Some typical values of the band gap are 2.6 eV for NaAu(IO3)4, 3.65 eV for Cs2NaYI6, 1.2 eV for NaScTe2, 0 eV for Na(FeSb3)4, 0.47 eV for NaSbTe2 and 0 eV for OsNb.